The band gap of Mo0.5Tc0.5 is 0 eV, as it is metallic. Mo6S3Br6 (Eg = 1.64 eV) is a semiconductor. For MoWS4, Eg = 1.4 eV. The band gap in MoH2Te2O8 amounts to approximately 3.39 eV. Eg(Pb2MoO5) = 4.25 eV. What is the band gap of YMo6S8? It has none, as it is a metal.